TaCuS3 is characterized by a gap of approximately 1.24 eV. Copper gallium selenide is known to have a gap of about 1.68 eV. Sr2Cu(ClO)2 is characterized by a gap of around 2.0 eV. Copper germanium sulfide has a gap of 1.59 eV. Eg(BaScCuS3) = 2.06 eV. What is the gap of CuZr2? It has none, as it is a metal. For copper antimony disulfide, Eg = 1.5 eV. For LaNi2Cu3, the gap is zero. It takes approximately 1.3 eV to lift an electron across the gap of Cu2ZnSn0.8Si0.2Se4. What is the gap of SrTmCuS3? It is 2.57 eV.